- Zr2Ir (I4/mcm, by heat capacity, on a polycrystal): Sommerfeld coefficient (lab-measured) 17 mJ/(mol K²)
- MnP (Pnma, roughly): Sommerfeld coefficient (lab-measured) 8.3 mJ/(mol K²)
- Sr3Ru2O7 (Ccce, by heat capacity): Sommerfeld coefficient (lab-measured) 220 mJ/(mol K²)
- Hf (P63/mmc): Sommerfeld coefficient (lab-measured) 2.1 mJ/(mol K²)
- CeAlPd (P-62m, roughly, from the specific heat): Sommerfeld coefficient (lab-measured) 270 mJ/(mol K²)
- CeRhAl4Si2 (P4/mmm, down to 0.1 K, from the heat capacity): Sommerfeld coefficient (lab-measured) 200 mJ/(mol K²)
- BaSn5 (P6/mmm, roughly, down to 0.4 K, by relaxation calorimetry, on a single crystal): Sommerfeld coefficient (lab-measured) 11 mJ/(mol K²)
- LaSn3 (Pm-3m): Sommerfeld coefficient (lab-measured) 12 mJ/(mol K²)
- AlBMo (Cmcm, from the low-temperature heat capacity, on a polycrystal): Sommerfeld coefficient (lab-measured) 1.9 mJ/(mol K²)
- SnAs (Fm-3m): Sommerfeld coefficient (lab-measured) 2.2 mJ/(mol K²)
- Nb5Se4 (I4/m, at a low temperature, by heat capacity, on a polycrystal): Sommerfeld coefficient (lab-measured) 18 mJ/(mol K²)
- LuOs2 (P63/mmc, from the heat capacity, on a polycrystal): Sommerfeld coefficient (lab-measured) 14 mJ/(mol K²)
- NiAg2O2 (C2/m, below 11 K, by heat-relaxation calorimetry, on a powder): Sommerfeld coefficient (lab-measured) 19 mJ/(mol K²)
- ScAlAu2 (Fm-3m, roughly, below about 0.9 K, from the heat capacity, on a polycrystal): Sommerfeld coefficient (lab-measured) 10 mJ/(mol K²)
- LaZn11 (I41/amd): Sommerfeld coefficient (lab-measured) 10 mJ/(mol K²)
- ZrRe2 (P63/mmc, at low temperatures, from the heat capacity, on a polycrystal): Sommerfeld coefficient (lab-measured) 13 mJ/(mol K²)